Measured properties

Task: give the experimental result for C6H3Cl2 (C2/c, 296 K).
Answer: unit cell 13.5 Å³ per atom